The gap in K₄Nb₆O₁₇ amounts to 3.3 eV.

KAgPSe₃ is a semiconductor whose gap is 2.39 eV.